It takes around 4.0 eV to lift an electron across the forbidden gap of As2O3. The accepted value for the forbidden gap of Lu2SO2 is 4.48 eV.